Cs2NaLu0.995Ce0.005Br6 ($E_g$ = 6.46 eV) is an insulator. LuAu is metallic, so its band gap is 0 eV. Cd(LuS2)2 is known to have a band gap of around 2.5 eV. Lu0.5Yb0.5VO4 is characterized by a band gap of around 3.66 eV. LuBi is a metal, with no band gap. LuNi2B2C is a metal, with no band gap. With a band gap of 5.5 eV, Lu2O3 is an insulator. What is the band gap of Lu2Fe3Si5? It has none, as it is a metal. Ir2Lu is metallic, so its band gap is 0 eV. For B4LuRu4, the band gap is zero.